| Material | Band gap (eV) |
|---|---|
| Nb₅Si₃ | 0 |
| Hf0.75Nb0.25 | 0 |
| SbNbO₄ | 3.1 |
| Nb₃Bi | 0 |
| LaNbO₄ | 4.35 |
| NbPtGe | 0 |
| LiNbO₃ | 4.0 |
| Nb₂PdSe₅ | 0 |
| PbBi₂Nb₂O₉ | 2.88 |
| CsLa₂Ti₂NbO₁₀ | 3.85 |